LaGaO3 possesses a band gap of 4.4 eV. What is the band gap of LaMg? It has none, as it is a metal. LaPt is a metallic conductor, and has no band gap. LaHfO2N is a wide-gap material whose band gap is 3.35 eV. What is the band gap of LaRhSb? It has none, as it is a metal. For La3Sb4Au3, Eg = 0.15 eV.